Cu4Al3 is a metal (E_g = 0 eV). Nb3Al2N is a metallic conductor, and has no forbidden gap. Mo2Ti2AlC3 is metallic, so its forbidden gap is 0 eV. For NiAl2O4, E_g = 3.34 eV. CePd2Al is a metal (E_g = 0 eV). Another example is VAl(TeO4)2, with a forbidden gap of approximately 2.9 eV. AlF3 has a forbidden gap of 11.0 eV. CuAl is a metal, with no forbidden gap. The forbidden gap of YAl3(BO3)4 is approximately 7.5 eV. With a forbidden gap of approximately 2.0 eV, Ga0.25Al0.75As is a semiconductor.